Table 1. Forbidden gap of some solids
Material	E_g (eV)
Nb2PdSe5	0
palladium antimonide	0
SrPd3O4	0.22
UPd2Sn	0